BaGa4Se7 (Pc, at 1045 nm, least principal value) by measurement -> refractive index 2.5
Cu2H3ClO3 (P21/m, at 589 nm, middle principal value) by measurement -> refractive index 1.8
Al0.144Ga0.856N (P63mc, film, at 1064 nm, in the basal plane) by measurement -> refractive index 2.3
Al0.411Ga0.589As (F-43m, at 1300 nm, zinc blende, 293 K) by measurement -> refractive index 3.2
CaH4SO6 (C2/c, at 589 nm, least principal value) by measurement -> refractive index 1.5
Ag3AsS3 (R3c, at 589 nm, along c) by measurement -> refractive index 2.8
Zn3.40Fe0.52Mn0.08Be3Si3SO12 (P-43n, at 589 nm) by measurement -> refractive index 1.7
MgH2 (P42/mnm, at 589.3 nm, alpha, rutile type, in the basal plane) by measurement -> refractive index 1.9
BaB2O4 (R3c, at 1045 nm, along c) by measurement -> refractive index 1.5
KCl (Fm-3m, at 1768 nm, 293 K) by measurement -> refractive index 1.5
PbI2 (P-3m1, film, 1229 nm, at 588.5 nm, in the basal plane) by measurement -> refractive index 3
KTaO3 (Pm-3m, at 633 nm) by measurement -> refractive index 2.2
NaIn(SiO3)2 (C2/c, at 589 nm, least principal value) by measurement -> refractive index 1.7
CdS (P63mc, at 671 nm, in the basal plane) by measurement -> refractive index 2.4
Li2O (Fm-3m, at 589 nm) by measurement -> refractive index 1.6
Zn4Si2O10H4 (Imm2, powder, at 589 nm, greatest principal value) by measurement -> refractive index 1.6
Ge (Fd-3m, at 2058.1 nm, 300 K) by measurement -> refractive index 4.1
K0.94Na0.06FeS2O8 (C2/m, at 589 nm, greatest principal value) by measurement -> refractive index 1.7
SrSiO3 (C2/c, at 589 nm, least principal value) by measurement -> refractive index 1.6
CaCO3 (R-3c, at 1909 nm, along c, 293 K) by measurement -> refractive index 1.5
As2S3 (P21/c, at 671 nm, least principal value) by measurement -> refractive index 2.4
N2H4O3 (Pmmn, powder, at 589 nm, middle principal value) by measurement -> refractive index 1.6
ZnN2H6Br2 (Imma, powder, at 589 nm, greatest principal value) by measurement -> refractive index 1.7
BaFBr (P4/nmm, powder, at 589 nm, along c) by measurement -> refractive index 1.7
MgSiO3 (Pbca, at 589 nm, least principal value) by measurement -> refractive index 1.6
Ga4Se3S (P-6m2, in the basal plane, 300 K) by measurement -> refractive index 2.8
MgCl2 (R-3m, at 589.3 nm, along c) by measurement -> refractive index 1.6
CsClO3 (R3m, powder, at 589 nm, along c) by measurement -> refractive index 1.5
SbF3 (Ama2, powder, at 589 nm, least principal value) by measurement -> refractive index 1.6
K3NaFeCl6 (R-3c, at 589.3 nm, along c) by measurement -> refractive index 1.6
InCuS2 (I-42d, in the basal plane) by measurement -> refractive index 2.5
CaMnSiO4 (Pnma, at 589 nm, middle principal value) by measurement -> refractive index 1.7